- TiSi2 (Fddd, polycrystal, load 0.05 N): nanoindentation hardness (experimental) 11 GPa
- VN (Fm-3m, film, 300 nm, (001) face): nanoindentation hardness (experimental) 14 GPa
- Ti0.54Ta0.22V0.24C (Fm-3m, load 0.006 N): nanoindentation hardness (experimental) 32 GPa
- Ti0.28Ta0.69V0.03C (Fm-3m, load 0.006 N): nanoindentation hardness (experimental) 30 GPa
- Ti5Si4 (P41212, polycrystal, load 0.05 N): nanoindentation hardness (experimental) 18 GPa
- Ti0.54W0.46C (Fm-3m, load 0.006 N): nanoindentation hardness (experimental) 34 GPa
- Ti0.17Ta0.79V0.04C (Fm-3m, load 0.006 N): nanoindentation hardness (experimental) 30 GPa